The band gap is 3.72 eV for dysprosium vanadate (DyVO4), 0 eV for MoVC, 0 eV for Ga5V2, 0 eV for vanadium carbide, 0 eV for vanadium nitride, 3.7 eV for Cs2LiVO4, 0 eV for V3Re7, 0 eV for vanadium beryllide, 3.9 eV for LiMgP0.83V0.17O4 and 1.75 eV for manganese(II) pyrovanadate.